Some typical values of the bandgap are 2.06 eV for Tl₂TeBr₆, 0 eV for Pd₅Te, 1.2 eV for ZnGaTe₂ and 2.26 eV for zinc telluride (ZnTe).